Going from Ge₃Bi₂Te₆ to TlBiP₂Se₆, the gap rises from 0.24 eV to 1.23 eV.